Eg(Dy4O4Se3) = 1.32 eV. What is the band gap of dysprosium orthovanadate? It is 3.72 eV.